| Material | Eg (eV) |
|---|---|
| La3GaS5O | 2.3 |
| CsLaGeS4 | 3.6 |
| LaMgNi4 | 0 |
| BaLa4Ti4O15 | 3.85 |
| La2Te3 | 1.4 |
| La3Ni2B2N3 | 0 |
| La5Cu6.33O4S7 | 2.0 |
| CaLa2S4 | 2.7 |
| LaRhP | 0 |
| LaNi4Cu | 0 |